| Compound | $E_g$ (eV) |
|---|---|
| Y2FeC4 | 0 |
| Cs2LiYCl6 | 7.5 |
| YCo3B2 | 0 |
| Y2C3 | 0 |